For Ba2ZnCu2(SeO)2, E_g = 2.22 eV. The bandgap of LiMn2O4 is 1.2 eV. Consider Y3Ga5O12, which has a bandgap of approximately 6.6 eV. CsHgNCl2O3 (E_g = 3.1 eV) is a wide-gap material.